The band-gap energy is 2.09 eV for Cs₆Sn₂Se₄(PSe₅)₂ and 2.24 eV for Cs₃AuP₂Se₈.